- Zr (P6/mmm): Enthalpy of the irreversible omega to alpha (hcp) transition in Zr with 49.6 at.% Ti, on heating at atmospheric pressure, where it runs from 425 to 470 °C. Given as the size of the heat of transition per gram of alloy; the source's text states no sign convention: value (measured) 2.8 J/g
- Ag (P63/mmc): Heat released (positive = exothermic, per gram of alloy) when the metastable hcp phase decomposes on heating, at about 626 K, in melt-quenched Ag with 35 at.% Ge overall; the alloy also held fcc solid solution and free Ge: value (measured) 48.8 J/g